Zinc oxide has a 3.35 eV band gap.

Consider Zn0.4Mg0.6WO4, which has a band gap of 4.76 eV.

What is the band gap of Bi₃O₄Cl? It is approximately 2.8 eV.

Monocalcium ferrite (CaFe₂O₄) is a semiconductor. Its band gap is around 1.9 eV.